What is the band gap of BeSe? It is 4.2 eV. Na₄MgSi₂Se₆ (Eg = 2.85 eV) is a semiconductor. The band gap is 2.53 eV in Hg₄BiSe₂Cl₅, against 2.23 eV in Cd0.37Zn0.63Se. Ga₂GeSnSe₆ (Eg = 1.98 eV) is a semiconductor. TlGaSnSe₄ is a semiconductor with a band gap of 1.95 eV. RbTb₂CuSe₄ exhibits a band gap of 1.62 eV. It takes 0.6 eV to lift an electron across the band gap of AuSe. CuGa₃Se₅ possesses a band gap of around 1.82 eV. The valence and conduction bands of BaBiSe₃ are separated by approximately 0.9 eV.